Band gap
- Cs2InAgBr6: 2.36 eV
- Ag5P(S2Cl)2: 2.71 eV
- AgBi2: 0 eV
- Cs2AgBr2I: 3.53 eV